What is the band gap of Ca₂PbO₄? It is 2.94 eV. The band gap of SmOCl is about 4.74 eV. The band gap is 7.2 eV in ScPO₄, against 2.04 eV in KBiO₃.